| Material | Gap (eV) |
|---|---|
| PbTe0.55Se0.35S0.1 | 0.32 |
| SrGeOSe2 | 3.16 |
| Cu2.09Zn1.06Ge0.95Se4 | 1.31 |
| Cu1.93Zn0.98Si1.03Se4 | 2.22 |
| RbTb2CuSe4 | 1.62 |
| Zn0.51Mn0.49Ga2Se4 | 2.38 |
| KH3(SeO3)2 | 4.88 |
| Mg(ScSe2)2 | 2.3 |
| Hg4BiSe2Cl5 | 2.53 |
| Al2Se3 | 3.1 |